What is the band gap of Cu1.95Zn1.1Sn0.96Se4? It is about 1.01 eV. Li2ZnGeSe4 (E_g = 2.5 eV) is a semiconductor. CuAlSe2 (E_g = 2.67 eV) is a semiconductor. The valence and conduction bands of ZnSe0.91Te0.09 are separated by approximately 2.42 eV. What is the band gap of Pd17Se15? It has none, as it is a metal. E_g(SnS1.76Se0.24) = 1.95 eV. For GeSe2, E_g = 2.5 eV. Consider Sn2SbS1.5Se0.5I3, which has a band gap of around 1.55 eV. K2Mg0.5Zn2.5Se4 has a wider band gap (3.06 eV) than SnSe0.67S0.3I0.03 (0.97 eV).